CeCrB4 has no band gap: it is a metal. Chromium diantimonide exhibits a band gap of about 0.16 eV.